Table 7. Band gap of some solids
Material	$E_g$ (eV)
lutetium(III) oxide	5.5
LuGe2	0
lutetium(III) nitride	1.6
Ge10Ir4Lu5	0
lutetium dihydride	0
LiLu(MoO4)2	3.58